formula, source, band gap [eV]
"Sn0.18Ge0.82Se (Pnma, nanostructure, diffuse reflectance)", measured, 1.15
"BiOBr (P4/nmm, nanostructure, tetragonal layered, UV-vis diffuse reflectance)", measured, 2.71
"AgBi2I7 (Fd-3m, UV-vis absorption)", measured, 1.72
"Hg0.847Cd0.153Se (F-43m, infrared transmission, 5 K)", measured, 0.03
"Zn0.95Na0.05O (P63mc, film, optical transmission)", measured, 3.25
"VO2 (P21/c, monoclinic M1 (low-temperature insulating), temperature-dependent resistivity)", measured, 0.67
"HfO2 (P21/c, film, monoclinic, UV-vis transmission spectroscopy)", measured, 5.6
"Ba5Nb4O15 (P-3m1, nanostructure, diffuse reflectance)", measured, 3.9
"Sn2Nb2O7 (Fd-3m, powder, pyrochlore, cubic, UV-vis diffuse reflectance)", measured, 2.22
"MoO3 (Pnma, orthorhombic alpha-MoO3)", measured, 3.2
"Sn3N4 (Fd-3m, powder, optical absorption onset)", measured, 1.3
"(Al0.24Ga0.73In0.03)2O3 (C2/m, monoclinic beta-Ga2O3 type, spectroscopic ellipsometry)", measured, 5.14